The band gap is 0.35 eV for CrSi₂, 0 eV for CrBe₁₂, 0 eV for BaCr₂As₂, 0.9 eV for Cr₂S₃, 2.05 eV for Bi₂CrO₆, 0.6 eV for Cr₂Ge₂Te₆, 0 eV for IrCr₃, 0 eV for Cr, 2.5 eV for CoCr₂O₄ and 0 eV for CrB₂.